{"formula": "MnCr2O4 (Fd-3m): volume compressibility, -d(ln V)/dP", "source": "lab-measured", "value [1e-4 1/kbar]": 4.95}